Table 7. Band gap of some solids
Material	$E_g$ (eV)
ZnCu1.6Ag0.4SnSe4	0.95
Ag6PS5Cl	2.01
silver carbonate	2.5
AgLu(MoO4)2	3.08
silver aluminum ditelluride	2.27
In2Cu0.9AgTe4	0.89